La3Ni2B2N3
Gap: 0 eV

YTaN2O
Gap: 2.1 eV